MgF2 is an insulator. Its band gap is 12.2 eV.

It takes about 2.08 eV to lift an electron across the band gap of CeSF.